Measured properties

In the laboratory, In0.72Ga0.28N (P63mc, film, 364 nm, 295 K) shows a thermal conductivity of 4.3 W/(m K).

In the laboratory, RuGa3 (P42/mnm, subtracted, 300 K) shows a thermal conductivity of 7 W/(m K).

In the laboratory, Li3Sb (Fm-3m, polycrystal, 98% dense, subtracted, 300 K) shows a thermal conductivity of 2 W/(m K).

According to lab measurements, LiInS2 (Pna21, along a, 300 K) has a thermal conductivity of 6 W/(m K).

According to lab measurements, Ca0.4Sr0.4Ba0.2F2 (Fm-3m, 300 K) has a thermal conductivity of 1.8 W/(m K).

According to lab measurements, CsPbBr3 (Pnma, film, 295 K) has a thermal conductivity of 0.43 W/(m K).

According to lab measurements, TiCoSb (F-43m, 300 K) has a thermal conductivity of 12 W/(m K).

In the laboratory, Cs2NaInCl6 (Fm-3m, 295 K) shows a thermal conductivity of 0.43 W/(m K).

In the laboratory, Ca2.985Mg0.003Mn0.009Fe1.968Al0.028Cr0.002Si3O12 (Ia-3d, 298 K) shows a thermal conductivity of 7.7 W/(m K).

According to lab measurements, Bi2Te3 (R-3m, 300 K) has a thermal conductivity of 1.6 W/(m K).

According to lab measurements, Pr0.90Fe4Sb12.00 (Im-3, 97% dense, subtracted, 300 K) has a thermal conductivity of 1.1 W/(m K).

In the laboratory, ZrTe5 (Cmcm, polycrystal, 295 K) shows a thermal conductivity of 2.2 W/(m K).

According to lab measurements, Sr0.34Ba0.66F2 (Fm-3m, 300 K) has a thermal conductivity of 3 W/(m K).

According to lab measurements, LiF (Fm-3m, 295 K) has a thermal conductivity of 14 W/(m K).

According to lab measurements, SnS2 (P-3m1, nanostructure, 5 layers, in the basal plane, 295 K) has a thermal conductivity of 5 W/(m K).

According to lab measurements, ZnCO3 (R-3c, polycrystal, 97% dense, 308 K) has a thermal conductivity of 3.4 W/(m K).

In the laboratory, In0.11Ga0.89N (P63mc, film, 233 nm, 295 K) shows a thermal conductivity of 13 W/(m K).

In the laboratory, ScBO3 (R-3c, along c, 300 K) shows a thermal conductivity of 23 W/(m K).

In the laboratory, AgBr (Fm-3m, 295 K) shows a thermal conductivity of 1.1 W/(m K).

According to lab measurements, Sc2Si2O7 (C2/m, polycrystal, 295 K) has a thermal conductivity of 9.3 W/(m K).

In the laboratory, LaPO4 (P21/c, polycrystal, 298 K) shows a thermal conductivity of 3.6 W/(m K).

In the laboratory, Cs2SnI6 (Fm-3m, subtracted, 295 K) shows a thermal conductivity of 0.29 W/(m K).

According to lab measurements, SiO2 (P3221, in the basal plane, 295 K) has a thermal conductivity of 7.2 W/(m K).

In the laboratory, In0.44Ga0.56N (P63mc, film, 147 nm, 295 K) shows a thermal conductivity of 2.2 W/(m K).